FeSb2Te
Band gap: 0.27 eV

YbTe
Band gap: 1.8 eV

Se0.5Te0.5
Band gap: 0.75 eV

Ba2YInTe5
Band gap: 1.36 eV

Cd0.9Be0.1Te
Band gap: 1.72 eV

LiGaTe2
Band gap: 2.31 eV